Band gap
- SbSeBr: 1.84 eV
- Mo₆S₃Br₆: 1.64 eV
- CuBr: 2.99 eV
- Cu₆PS₅Br: 2.2 eV
- NaBr: 7.5 eV
- Cs2SnCl2.35Br3.65: 3.4 eV
- HgBr₂: 3.6 eV
- Cs₂AgBr₂I: 3.53 eV
- RbGeBr₃: 2.74 eV
- Pb2.8SBr1.8I1.9: 2.29 eV